Experimental results

Q: What unit cell has been measured for Ag3Pd (Fm-3m)?
A: a = 4.04 Å.

Q: What unit cell has been measured for Al2SiO4F1.032(OH)0.968 (Pnma, powder, orthorhombic topaz, Pbnm, Pbnm setting, 298 K)?
A: a = 4.65 Å, b = 8.8 Å, c = 8.39 Å.